Hg3S2I2 has a 2.25 eV band gap.

How wide is the band gap in TlPb2Br0.5I4.5? It's 2.39 eV.